Ba₃(VO₄)₂
Band gap: 3.8 eV

BaPd(SeO₃)₂
Band gap: 2.15 eV

BaTiO₃
Band gap: 3.22 eV

Cu₂BaGeS₄
Band gap: 2.49 eV

BaTa₂V₂O₁₁
Band gap: 2.36 eV

Be
Band gap: 0 eV